Another example is CsMg0.25W1.75O6, with a band gap of 3.5 eV. The band gap of bismuth oxychloride (3.22 eV) is narrower than that of strontium yttrium tantalate (Sr2YTaO6) (4.7 eV). For Ba2TbBiO6, the band gap is about 0.92 eV. The band gap of calcium metatantalate (CaTa2O6) is about 4.0 eV. The accepted value for the band gap of Ba0.6Sr0.4TiO3 is around 3.1 eV.